SmMo6Se8 is metallic, so its band gap is 0 eV.

CdIn2Se4 (α) is a semiconductor whose band gap is 1.51 eV.

SnS0.1Se0.9 possesses a band gap of approximately 0.86 eV.

Cd3Se3O10 is a wide-gap material with a band gap of approximately 4.39 eV.

Ba2Mo15Se19 has a band gap of 0 eV. It is a metal.

Cu2BaSnSe3S is a semiconductor. Its band gap is 1.55 eV.